SnO (P4/nmm, powder, tetragonal alpha-PbO type): insulator-metal transition without structural change by measurement -> value 6 GPa
GaAgO2 (R-3m, 3-layer polytype, powder, 295 K): Approximate pressure at which AgGaO2, compressed from the delafossite at room temperature, undergoes its second transition, from the intermediate C2/c phase to the alpha-NaFeO2-type (R-3m) phase with six-coordinated Ag; the delafossite returns on release by measurement -> value 16.5 GPa
SiO2 (P42/mnm): Pressure of the transition from rutile-type stishovite to the CaCl2-type phase, where the pressure dependence of the soft B1g Raman mode changes abruptly and the Eg mode splits by measurement -> value 50 GPa
CeSi2Pt (Cmcm): Hydrostatic pressure (compression, not biaxial strain) at which the incommensurate spin-density-wave order of CePtSi2 vanishes, extrapolated from neutron data taken up to 0.4 GPa. The ordering temperature (1.25 K at ambient pressure) and the ordered moment both fall with pressure by measurement -> value 1 GPa
Sb2Te3 (R-3m, powder, rhombohedral (phase I) to monoclinic beta (phase II)): onset of R-3m to C2/m transition on compression; complete at 13.2 GPa by measurement -> value 9.8 GPa
Si (Fd-3m, diamond (Si-I), 300 K): onset of Si-I to Si-II (beta-tin) and Si-XI (Imma) on compression by measurement -> value 13.1 GPa
Co3(SnS)2 (R-3m): Approximate pressure (diamond anvil cell compression, not biaxial strain) at which ferromagnetism vanishes, by linear extrapolation of the Curie temperature, which falls from about 174 K at 0.1 GPa; the magnetization also falls monotonically with pressure by measurement -> value 22 GPa
InN (P63mc): Pressure at which wurtzite InN transforms to the rocksalt structure on compression (accepted experimental value) by measurement -> value 12.1 GPa